Another example is GaP0.8As0.2, with a gap of around 2.2 eV.

For Fe₂As, the gap is zero.

UAsTe is metallic, so its gap is 0 eV.

As0.72P0.28 possesses a gap of around 0.17 eV.

UAs₂ is a metal (E_g = 0 eV).

As₃Pd₅ is metallic, so its gap is 0 eV.

Another example is InAs, with a gap of around 0.36 eV.

UAsS has no gap: it is a metal.

It takes 0.1 eV to lift an electron across the gap of CeRu₄As₁₂.

It takes around 1.15 eV to lift an electron across the gap of RhAs₂.